Values from experiment

Measurements on MgMn2O4 (I41/amd, powder, tetragonal spinel) yield a bulk modulus of 155.1 GPa.